Measured properties

Measurements on Fe2(SO4)3(H2O)9 (R-3, powder, trigonal paracoquimbite, 298.15 K) yield a formation enthalpy of -5294 kJ/mol.

By experiment, one obtains for Ti6Ge5 (Ibam, powder, 298 K) a formation enthalpy of -771.1 kJ/mol.

Measurements on MgO (Fm-3m, 298 K) yield a formation enthalpy of -601.7 kJ/mol.

Measurements on Na3AlF6 (P21/c, 298 K) yield a formation enthalpy of -3312 kJ/mol.

By experiment, one obtains for CdAl2O4 (Fd-3m, 298 K) a formation enthalpy of -1917 kJ/mol.

By experiment, one obtains for Cu2Se (P21/c, powder, 298.15 K) a formation enthalpy of -65.7 kJ/mol.

By experiment, one obtains for MgCl2(H2O)6 (C2/m, at 298 K) a formation enthalpy of -2498 kJ/mol.

Measurements on MnSe (Fm-3m, powder, 298 K) yield a formation enthalpy of -156.5 kJ/mol.

By experiment, one obtains for RbSb (P212121, 298.15 K) a formation enthalpy of -100 kJ/mol.

By experiment, one obtains for Na3Hg2 (P42/mnm, at 291 K) a formation enthalpy of -86.4 kJ/mol.

Measurements on AlPt3 (P4/mbm) yield a formation enthalpy of -280 kJ/mol.

Measurements on YGa2 (P6/mmm, powder) yield a formation enthalpy of -204.3 kJ/mol.

Measurements on CaAlSiO4F (C2/c, 298.15 K) yield a formation enthalpy of -2728 kJ/mol.

Measurements on Ag2MoO4 (Fd-3m, powder, 298.15 K) yield a formation enthalpy of -838.2 kJ/mol.

By experiment, one obtains for Na2CrO4 (Cmcm, 298 K) a formation enthalpy of -1342 kJ/mol.

By experiment, one obtains for C6H4N2O4 (P21/c) a formation enthalpy of -38.01 kJ/mol.

Measurements on Bi2Se1.8Te1.2 (R-3m, 298 K) yield a formation enthalpy of -113 kJ/mol.

Measurements on MnH2Cl2O (Pnma, 298 K) yield a formation enthalpy of -786.7 kJ/mol.

By experiment, one obtains for Ag2CrO4 (Pnma, 298 K) a formation enthalpy of -731.5 kJ/mol.

Measurements on CoSi (P213, give or take 0.021, at 298 K, by Knudsen effusion mass spectrometry) yield a formation enthalpy of -95 kJ/mol.

Measurements on V2O5 (Pmmn, 298 K) yield a formation enthalpy of -1550 kJ/mol.

Measurements on NiI2 (R-3m, at 298 K, from a review of thermodynamic data) yield a formation enthalpy of -96.4 kJ/mol.

Measurements on Ag3Sn (Pmmn, 298.15 K) yield a formation enthalpy of -18.76 kJ/mol.

Measurements on SiSe2 (Ibam, 298 K) yield a formation enthalpy of -180 kJ/mol.

Measurements on Mn3N2 (I4/mmm, give or take 0.016, for the composition Mn₃N₁.₉₅, by oxide melt solution calorimetry) yield a formation enthalpy of -194 kJ/mol.

By experiment, one obtains for UNi2 (P63/mmc, 295 K) a formation enthalpy of -113.7 kJ/mol.

Measurements on CuI (F-43m, powder, 298.15 K) yield a formation enthalpy of -67.77 kJ/mol.

By experiment, one obtains for In3Pd2 (P-3m1, 300 K) a formation enthalpy of -285 kJ/mol.

By experiment, one obtains for YbNi3 (R-3m) a formation enthalpy of -104 kJ/mol.

By experiment, one obtains for HfAl0.92Zn2.08 (Pm-3m, 300 K) a formation enthalpy of -154.4 kJ/mol.

Measurements on K2C2H2O5 (C2/c, powder, 298.15 K) yield a formation enthalpy of -1646 kJ/mol.

By experiment, one obtains for TiS2 (P-3m1, powder) a formation enthalpy of -407 kJ/mol.